Some typical values of the band gap are 0 eV for LaIn4Au2, 0.96 eV for AgInTe2, 1.98 eV for Ga0.2In1.8Se3, 0 eV for Pt3In2, 2.54 eV for Li2In2SiSe6 and 0 eV for InPd.